Measured properties

formula & method & value [kOe] \\
\hline
Cr2HgS4 (Fd-3m, polycrystal, 5 K): Approximate onset field of the metamagnetic transition (antiferromagnetic to field-polarised ferromagnetic) of HgCr2S4 at 5 K under 5 kbar of hydrostatic compression, up from 1 kOe at zero pressure & experiment & 2 \\
ZrFe2 (Fd-3m, polycrystal, 290 K): Magnitude (sign not determined) of the magnetic hyperfine field at the nucleus of an isolated, trace-level 181Ta atom on a defect-free Zr site of ferromagnetic cubic ZrFe2 at 290 K; this is a field at the Ta nucleus, not a Ta moment & experiment & 65.4 \\